According to lab measurements, Al2W (P6222, powder) has a bulk modulus of 168 GPa.